Measured properties

| composition | value [GPa], measured |
|---|---|
| V (Im-3m, powder, bcc to rhombohedral): bcc to rhombohedral, He medium | 65 |
| GeTe (R3m, powder, rhombohedral to NaCl-type, 300 K): GeTe-I (rhombohedral) to GeTe-II (NaCl-type), on compression | 3 |
| TaN (P-62m): Pressure above which hexagonal epsilon-TaN shows signs of structural disordering in X-ray diffraction and Raman spectra on compression in a diamond anvil cell | 20 |
| Li2IrO3 (C2/m): Hydrostatic (not uniaxial) compressive pressure above which antiferromagnetic order is wholly lost at low temperature, through a first-order change to a nonmagnetic Ir-Ir dimerized phase that begins at 1.2 GPa | 1.8 |
| Ca (Fm-3m, powder, 295 K): Pressure at which fcc calcium begins to change to bcc on compression at room temperature (lower end of the observed range, 19.3 to 20.4 GPa) | 19.3 |
| Ca2CuO3 (Immm, powder): Pressure up to which the ambient Cu-O chain structure persists on compression with no structural phase transition (the highest pressure reached, so a lower bound on any transition pressure) | 34 |
| Zr (P63/mmc, along a): Linear modulus of the a axis of hcp Zr under hydrostatic pressure, -a dP/da at zero pressure (positive: a shrinks on compression), annealed sample | 264 |
| BaZrO3 (Pm-3m, 298 K): Pressure at which cubic BaZrO3 turns into an octahedrally tilted phase (assigned as rhombohedral R-3c) on compression at room temperature, marked by the appearance of first-order Raman modes from the cubic R point | 8.4 |
| V2O3 (R-3c, powder, 300 K): Pressure at which the hexagonal lattice constant c of corundum-type V2O3 shows an anomalous change of slope against pressure at room temperature, with no detected change of symmetry | 13 |
| FeSi (P213, powder): Pressure at which B20 FeSi begins to transform to the CsCl-type (B2) phase on compression with laser heating to about 2300 K; uncertainty 2 GPa. At room temperature in helium no transition was seen up to 75 GPa | 29 |
| LaS (Fm-3m, powder): Pressure at which LaS transforms on compression from the rock-salt (B1) to the CsCl-type (B2) structure; reported as the range 27-28 GPa, of which this is the lower end | 27 |
| FeSe2 (Pnnm): Zero-pressure bulk modulus of marcasite-type FeSe2, from the fall in cell volume under quasi-hydrostatic (not uniaxial) compression up to 46 GPa at room temperature; third-order Birch-Murnaghan fit with K0' fixed at 4.6 | 114.1 |
| Te (P3121, nanostructure, 295 K): Pressure at which compressed Te nanoplates turn into the rhombohedral (R-3m, beta-Po type) Te-IV phase at room temperature; reached from trigonal Te by way of triclinic Te-II (4.9 GPa) and monoclinic Te-III (8.0 GPa), and giving way to bcc at 27.6 GPa | 23.8 |
| BaMoO4 (I41/a, powder): Zero-pressure bulk modulus B0 = -V dP/dV of scheelite BaMoO4, from volume against hydrostatic pressure up to about 5.8 GPa (second-order Birch-Murnaghan fit, B' fixed at 4) | 56 |
| YVO4 (I41/amd): Pressure at which zircon-type (I41/amd) YVO4 is seen to turn into scheelite (I41/a) on compression, marked by the sudden drop of its band gap (an observed onset, not the equilibrium pressure) | 7.4 |
| Gd2Ti2O7 (Fd-3m, powder): Onset pressure, on compression, of the transition from pyrochlore to a disordered cotunnite-like phase with 25% of Gd replaced by Ce (Gd1.5Ce0.5Ti2O7), uncertain by 2 GPa; higher than the 38 GPa quoted for undoped Gd2Ti2O7 | 42 |
| GeTe (Fm-3m, powder): Pressure at which rocksalt GeTe begins to transform to orthorhombic GeTe-III on compression at room temperature, with large hysteresis (GeTe-III was tentatively indexed as Pbcn in this work and later solved as Pnma) | 18 |
| Cs3Bi2Br9 (P-3m1, powder, trigonal (I) to trigonal (II), 300 K): first isostructural transition, Trigonal(I) to Trigonal(II) | 0.9 |
| VO2 (P42/mnm, powder, 383 K): Volume compression of rutile VO2 under hydrostatic pressure at 383 K, given as the zero-pressure bulk modulus B0 = -V dP/dV (positive: the cell shrinks). Birch-Murnaghan fit of the rutile phase below about 13.7 GPa, with B0' fixed at 4 and V0 = 59.75 A^3 per two-formula cell | 190 |
| Cs4PbCl6 (R-3c): Zero-pressure bulk modulus, -V(dP/dV), from a third-order Birch-Murnaghan fit to the shrinking of the cell volume under hydrostatic pressure in the R-3c phase (ambient pressure to about 3.4 GPa) | 13.2 |
| HoPO4 (I41/amd, zircon, 300 K): onset of zircon to monoclinic (probably monazite-type) phase on compression | 18.8 |
| ZrSiO4 (I41/amd, 296 K): Linear modulus of the a axis under hydrostatic pressure, -a dP/da at zero pressure, from a third-order Birch-Murnaghan fit up to 8.47 GPa at room temperature (positive: a shrinks) | 572.2 |
| GaSb (F-43m): Third-order elastic constant C112 of GaSb: change of the stiffness C11 per unit Lagrangian strain along a perpendicular cube axis (tensile positive; negative means tension softens it). It is one of the cubic terms of the strain energy under a [110] uniaxial stress, not the whole [110] response. Uncertainty 2 GPa | -308 |
| CdTe (P63mc): Equation-of-state bulk modulus B0 of CdTe in the rocksalt structure, a phase found only above about 3.8 GPa (the modulus itself, not a difference from wurtzite); it is stiffer than zinc-blende CdTe, listed at 42 GPa in the same table | 69 |
| CdCO3 (R-3c, powder, 295 K): Zero-pressure bulk modulus K0 from a second-order Birch-Murnaghan fit (K' fixed at 4) to cell volume against pressure over 0 to 7.3 GPa at room temperature; second of two runs, with V0 fixed at the recovered sample's value | 98 |
| CO2 (Pa-3): Pressure above which P42/mnm CO2 (phase II) was observed to form on heating above 500 K; reached from Pa-3 dry ice by way of the Cmca phase III, so an observed formation threshold and not an equilibrium Pa-3 to P42/mnm boundary | 16 |
| GeTe (R3m, 300 K): Pressure of the rhombohedral-to-cubic transition of GeTe on compression at 300 K in neon, taken as the pressure above which the softening E and A1 Raman modes disappear (possible mixed-phase region from 3 to 6 GPa) | 4 |
| BiMnO3 (C2/c, monoclinic distorted perovskite): C2/c to P21/c | 1 |
| CsF (Fm-3m, powder, 295 K): Approximate pressure of the rock-salt (B1) to CsCl-type (B2) transition of CsF on compression at ambient temperature, with no pressure medium (the diffraction patterns place it between 2 and 10 GPa) | 5 |
| AlN (Fm-3m, polycrystal): Volume response of rocksalt (B1) AlN to pressure, as the zero-pressure bulk modulus K0 = -V dP/dV (positive: volume shrinks under pressure); Birch-Murnaghan fit with K0' = 3.9 to the isotherm reduced from shock Hugoniot data up to 150 GPa; uncertainty 4 GPa | 304 |
| InSe (C2/m): Pressure at which monoclinic InSe, growing gradually more symmetric on compression, transforms reversibly and with no volume change into a Hg2Cl2-like tetragonal phase (uncertainty 0.5 GPa); in Raman spectra the Ag(4) mode softens and merges with Bg(1) into an Eg mode | 19.4 |
| (NH4)2PtI6 (P4/mnc, powder, tetragonal to monoclinic): P4/mnc to C2/c on compression | 4.7 |